The conduction band of Rb₂CdP₂Se₆ lies 2.58 eV above its valence band.

The accepted value for the energy gap of CsCdAuS₂ is 3.06 eV.

Consider CsCdInTe₃, which has an energy gap of 1.78 eV.

Take the energy gap of copper cadmium tin sulfide (Cu₂CdSnS₄) to be approximately 1.38 eV.

Cd₂P₃Cl's energy gap is approximately 1.87 eV.

CeCd₃P₃ has a 0.75 eV energy gap.

Consider cadmium orthogermanate (Cd₂GeO₄), which has an energy gap of about 3.15 eV.

Cadmium(II) chloride (CdCl₂) is an insulator whose energy gap is 6.4 eV.

The energy gap in Cd0.9716Zn0.0284Te amounts to 1.53 eV.

Cesium cadmium tribromide (CsCdBr₃) ($E_g$ = 4.1 eV) is a wide-gap material.